Measured properties

As measured, CeMgSn2 (I-42m) is found to have a unit cell of a = 8.286 Å, c = 12.313 Å. As measured, K3P2H7O10 (P21/c) is found to have a unit cell of 12.21 Å³ per atom. As measured, Cs3Cr2Cl9 (P63/mmc, 296 K) is found to have a unit cell of a = 7.228 Å, c = 17.935 Å. V3S4 (P63/m, 170 K) was studied experimentally, and its unit cell equals a = 9.104 Å, c = 3.297 Å, 16.91 Å³ per atom. As measured, Ba2SnO4 (I4/mmm) is found to have a unit cell of a = 4.13 Å, c = 13.27 Å, 16.17 Å³ per atom. As measured, AgSC6H4F (Cmce, powder, orthorhombic layered, 298 K) is found to have a unit cell of a = 6.023 Å, b = 7.262 Å, c = 29.52 Å. As measured, SnH8C4I4 (P-421c, 298 K) is found to have a unit cell of a = 9.402 Å, c = 7.405 Å, 19.25 Å³ per atom. As measured, GdH6C6SNO8 (P21/c, 293 K) is found to have a unit cell of 10.48 Å³ per atom. As measured, Cd4Al6SO12 (I-43m, powder) is found to have a unit cell of a = 8.82 Å. Co (Fm-3m) was studied experimentally, and its unit cell equals a = 3.544 Å, 11.13 Å³ per atom. Sb2BrF15 (P21/c) was studied experimentally, and its unit cell equals 15.06 Å³ per atom. HfSe2Cl12 (Fdd2) was studied experimentally, and its unit cell equals a = 11.629 Å, b = 12.85 Å, c = 21.782 Å, 27.13 Å³ per atom. As measured, FeB4O7 (Cmcm) is found to have a unit cell of c = 5.195 Å. EuCrO3 (Pnma, powder, 295 K) was studied experimentally, and its unit cell equals a = 5.511 Å, b = 7.629 Å, c = 5.346 Å. As measured, C7H8CuO9 (P21/c, 293 K) is found to have a unit cell of 10.27 Å³ per atom. As measured, Ca3H32C4P2O26 (P-1, 150 K) is found to have a unit cell of 8.93 Å³ per atom. As measured, CsCuP3H8O13 (P-1) is found to have a unit cell of 11.66 Å³ per atom. IrPt (Fm-3m) was studied experimentally, and its unit cell equals a = 3.883 Å. PH9C6NClO4 (P21/c, 292 K) was studied experimentally, and its unit cell equals 10.13 Å³ per atom. K2CuP4O12 (Cc) was studied experimentally, and its unit cell equals 13.70 Å³ per atom. Mn2.95Ga (P63/mmc) was studied experimentally, and its unit cell equals a = 5.405 Å, c = 4.35 Å. N2H10PO4F (P21/c) was studied experimentally, and its unit cell equals 9.20 Å³ per atom. CaSiO3 (P-1) was studied experimentally, and its unit cell equals 12.56 Å³ per atom. As measured, Nb3Pt (Pm-3n, polycrystal) is found to have a unit cell of a = 5.154 Å.